Some typical values of the forbidden gap are 3.75 eV for Ba2La2Zn(WO6)2, 2.7 eV for CaLa2S4, 0 eV for LaIr2Si2 and 7.0 eV for LaCl3.